What is the bandgap of URhSi? It has none, as it is a metal. Ca3Rh4Sn13 is metallic, so its bandgap is 0 eV. AgRhO2 is a semiconductor. Its bandgap is 1.7 eV. Ti2Rh has no bandgap: it is a metal. B4Rh4Sm is metallic, so its bandgap is 0 eV. Ce2Ge5Rh3 has a bandgap of 0 eV. It is a metal.